Band gap
- PdPAs: 0.45 eV
- RhP2: 1.0 eV
- Ni12P5: 0 eV
- LiCoPO4: 4.6 eV